NdOs4Sb12 is a metal, with no bandgap. NaSbO3 has a bandgap of about 3.6 eV. For Ca2Sb2O7, the bandgap is 4.02 eV. TiIrSb (Eg = 2.4 eV) is a semiconductor. KSb5S8 has a bandgap of 1.82 eV. Sb2Se3 is characterized by a bandgap of about 1.2 eV. The bandgap of U3Sb4Co3 is 0 eV, as it is metallic. BaPt2Sb2 has no bandgap: it is a metal. ZrIrSb has a bandgap of approximately 1.9 eV. How wide is the bandgap in Ca3AlSb3? It's about 0.65 eV.